Table 3. Band gap of some solids
Material	$E_g$ (eV)
Sr2CoGe2S6O	2.77
EuGePt	0
Ge10Ir4Lu5	0
Cu2HgGeS4	1.6
MnCu2GeSe4	1.48
Bi4Ge3O12	4.1
Li2PbGeS4	2.41
Pb2GeSe4	1.42
Cu2CdGeS0.8Se3.2	1.45
Fe2GeS4	1.36